HfS1.2Se0.8
Band gap: 1.66 eV

Ga0.995B0.005Se
Band gap: 1.96 eV